Ba2Sb2O2S3 is characterized by a bandgap of approximately 2.78 eV. BaCoSO (E_g = 1.3 eV) is a semiconductor. Take the bandgap of Ba2YGaTe5 to be 1.08 eV. VB is a metal, with no bandgap.